Band-gap energy
- Al₄SiC₄: 2.5 eV
- Tl₂SiSe₃: 2.1 eV
- osmium monosilicide (OsSi): 0.34 eV
- Ce₃Cl(SiS₄)₂: 2.77 eV
- lutetium monosilicide (LuSi): 0 eV
- hafnium disilicide: 0 eV
- Ge0.8Si0.2: 0.86 eV
- pentatitanium trisilicide (Ti₅Si₃): 0 eV
- Ce₅Si₃: 0 eV
- SiC (α): 3.0 eV